{"formula": "NiPS3 (C2/m, powder, monoclinic layered)", "source": "experimental", "unit cell": "a = 5.82 Å, b = 10.09 Å, c = 6.63 Å"}
{"formula": "Na3WN3 (Cc)", "source": "experimental", "unit cell": "a = 13.81 Å, b = 10.98 Å, c = 6.39 Å"}